Some typical values of the band gap are 0 eV for dimanganese boride, 0 eV for Li2SrMn2N2, 3.5 eV for Mn4Ta2O9, 1.3 eV for manganese(II) telluride, 0 eV for manganese diboride and 1.2 eV for lithium manganate (LiMn2O4).